LaPd₂Si₂ is metallic, so its band gap is 0 eV. CrSi is metallic, so its band gap is 0 eV. Be₂SiO₄ exhibits a band gap of 8.5 eV. Consider ReSi₂, which has a band gap of approximately 0.13 eV. Si₆O₃H₆ has a 2.6 eV band gap. With a band gap of 0.7 eV, Mn₁₅Si₂₆ is a semiconductor. Take the band gap of Na₂SrSiS₄ to be 3.87 eV. IrLaSi₂ is a metal, with no band gap. Take the band gap of Cu2Sn0.5Si0.5S3 to be around 1.4 eV. How wide is the band gap in Ba0.928Ca0.072Si2? It's 1.17 eV.